How wide is the energy gap in Th₃As₄? It's 0.43 eV.

The accepted value for the energy gap of InAs is 0.36 eV.

Pb₉As₄S₁₅ is characterized by an energy gap of about 1.6 eV.

GaP0.8As0.2 exhibits an energy gap of 2.2 eV.